For AlGe₂, the bandgap is zero.

LaRhGe₃ is a metallic conductor, and has no bandgap.

What is the bandgap of Mo₅Ge₃? It has none, as it is a metal.

It takes about 2.4 eV to lift an electron across the bandgap of Li₂BaGeSe₄.

Ge0.914Sn0.086 is known to have a bandgap of around 0.59 eV.

Li₄GeS₄ is a wide-gap material. Its bandgap is 4.13 eV.

For Na₂ZnGe₂S₆, E_g = 3.25 eV.

Another example is NaGe₃P₃, with a bandgap of about 2.06 eV.

CsSmGeSe₄ is characterized by a bandgap of 2.2 eV.

Er(FeGe)₂ has no bandgap: it is a metal.